Table 5. Gap of some solids
Material	$E_g$ (eV)
Rb6(PS5)(P2S10)	2.3
Cu2FeSnS4	1.5
Bi2S3	1.3
LaS3Y	2.0